| Compound | Band gap (eV) |
|---|---|
| RhAsS | 1.2 |
| LaRhO3 | 1.6 |
| URhSi | 0 |
| Rh | 0 |
| RhBi2 | 0 |
| RhTa | 0 |
| RhP | 0 |
| Rh2O3 (I) | 1.4 |
| Sr3B6Rh8 | 0 |
| LuRhO3 | 2.2 |